It takes around 1.88 eV to lift an electron across the gap of Ca5Sb2(NH)2. Diantimony tetroxide (SbO2) has a 3.26 eV gap. $E_g$(La4FeSb2S10) = 1.0 eV. The gap of Ba4In8Sb16 is approximately 0.1 eV. What is the gap of chromium diantimonide? It is 0.16 eV. Cs3Bi0.96Sb1.04Br9 is a semiconductor. Its gap is 2.47 eV. $E_g$(Sb2Os) = 0.2 eV. It takes approximately 4.46 eV to lift an electron across the gap of Ba2GdSbO6. Consider Ge38Sb8I8, which has a gap of 1.16 eV. Ga0.2In0.8Sb has a 0.23 eV gap.